With a forbidden gap of approximately 3.17 eV, Sr₂NiWO₆ is a wide-gap material. How wide is the forbidden gap in Ba₂CoWO₆? It's approximately 2.46 eV. The forbidden gap of RbV₃Sb₅ is 0 eV, as it is metallic. Ti0.9688V0.0312O2 exhibits a forbidden gap of about 3.22 eV. VSi₂ is a metal ($E_g$ = 0 eV). BiMnVO₅'s forbidden gap is 1.8 eV. The accepted value for the forbidden gap of YVO₄ is around 3.7 eV. YVSe₂O₈ possesses a forbidden gap of 2.7 eV. The valence and conduction bands of KV₃O₈ are separated by 1.91 eV. VOCl is characterized by a forbidden gap of 2.0 eV.